Laboratory data

## NbH5C2SeCl5 (P21/c, 120 K)
Experimental results
unit cell: 17.62 Å³ per atom

## AlRu (Pm-3m)
Experimental results
unit cell: a = 2.992 Å, 13.39 Å³ per atom

## C9H8ClN2OS (P-1, 300 K)
Experimental results
unit cell: 11.07 Å³ per atom

## CrN (Fm-3m, powder, 295 K)
Experimental results
unit cell: a = 4.151 Å

## CaGeAu (Pnma)
Experimental results
unit cell: a = 21.526 Å, b = 4.494 Å, c = 7.726 Å, 20.76 Å³ per atom

## NaB(HO)4 (P21/c)
Experimental results
unit cell: b = 10.566 Å

## LaInO3 (Pnma, 295 K)
Experimental results
unit cell: a = 5.938 Å, b = 8.214 Å, c = 5.723 Å

## Co2Ni0.4Al0.6O4 (Fd-3m, nanostructure)
Experimental results
unit cell: a = 8.059 Å